For barium bismuth titanate (BaBi4Ti4O15), Eg = 3.3 eV.

The accepted value for the band gap of baria is about 4.0 eV.

For Pb3Nb2O8, the band gap is 2.72 eV.

For Bi4BrI3O4, Eg = 1.78 eV.

Ti(SnO2)2 exhibits a band gap of 1.5 eV.

SRO (SrRuO3) is metallic, so its band gap is 0 eV.

For Ti4Ir2O, the band gap is zero.

The band gap of Cu3NaSn2O6 is 2.2 eV.

Dodecacalcium hepta-aluminate (Ca12Al14O33)'s band gap is 7.0 eV.

Take the band gap of BaZn(SeO3)2 to be 3.8 eV.